The band gap is 0 eV for lanthanum cobalt phosphide oxide (LaCoPO), 0 eV for CoSc, 3.16 eV for cobalt orthogermanate (Co2GeO4), 3.35 eV for cobaltous chloride (CoCl2), 0.26 eV for La2CoIrO6 and 0 eV for C2CoTh.